Zn3V2TeO10's band gap is 2.96 eV.

Lanthanum tritelluride (LaTe3) is metallic, so its band gap is 0 eV.

CsTe2O6 is a semiconductor whose band gap is 1.36 eV.

Indium sesquitelluride exhibits a band gap of 1.0 eV.

With a band gap of 0.92 eV, iron ditelluride (FeTe2) is a semiconductor.

It takes 1.3 eV to lift an electron across the band gap of manganese monotelluride.

The band gap of CuTe2Br (1.2 eV) is narrower than that of Cd0.89Mn0.11Te (1.75 eV).

The band gap of LiCu3TiTe4 is 1.34 eV.

Cs2Cd3Te4 is a semiconductor whose band gap is about 2.45 eV.